Hf2Rh has no bandgap: it is a metal.

The bandgap of HfGe is 0 eV, as it is metallic.

E_g(HfS2) = 1.96 eV.

HfSiS is a metal, with no bandgap.

For InOOH, the bandgap is 3.7 eV.

With a bandgap of 3.9 eV, C14H10 is a wide-gap material.

The valence and conduction bands of H2 are separated by approximately 15.0 eV.

CuH3C4IN and C4H8N2O3 have bandgaps of 2.28 and 4.95 eV, respectively.

The valence and conduction bands of Ca5As2(NH)2 are separated by about 2.01 eV.